Energy gap
- Al4SiC4: 2.5 eV
- LaC2: 0 eV